KSrCO₃F possesses a band gap of 6.36 eV.

KNiF₃ is an insulator. Its band gap is 6.2 eV.

BaCuTeF is a semiconductor. Its band gap is 2.3 eV.

Sr₂SnSe₃F₂ has a band gap of around 2.24 eV.